| Compound | E_g (eV) |
|---|---|
| K₂Hg₆S₇ | 1.51 |
| BaHg | 0 |
| BaHgSe₂ | 1.56 |
| Cd0.245Hg0.755Te | 0.14 |
| HgSn | 0 |
| Hg₃Te₂Br₂ | 2.7 |